Gap
- SnP2S6: 2.3 eV
- Cs2Sb2Sn3S10: 2.34 eV